The energy gap of GdPdBi (0.08 eV) is narrower than that of Gd2Ti2S2O5 (1.88 eV). GdRh2Si2 is a metal ($E_g$ = 0 eV). The energy gap in GdFe2BiO6 amounts to 1.8 eV.